{"formula": "C25H23NO (C2)", "source": "experimental", "unit cell": "a = 18.188 Å, b = 7.049 Å, c = 17.257 Å"}
{"formula": "Sr2ZnGe2O7 (P-421m)", "source": "experimental", "unit cell": "a = 8.153 Å, c = 5.327 Å, 14.75 Å³ per atom"}